Some typical values of the band gap are 1.42 eV for gallium monoarsenide, 0 eV for Mn3Ga, 1.2 eV for Ga2Se0.6Te2.4, 2.16 eV for Ba4Ga4SnSe12, 1.02 eV for CuIn0.88Ga0.12Se2, 4.46 eV for Ga4B2O9, 0 eV for YGa5Co, 0 eV for CeGa2, 2.41 eV for Cu0.59Ga0.575Ge0.42S2 and 0.35 eV for BaGa2Sb2.